Table 6. Band gap of some solids
Material	E_g (eV)
EuCu₂SiS₄	2.36
KCu₄S₃	0
Na₃Cu₄S₄	0
NaInS1.5Se0.5	2.89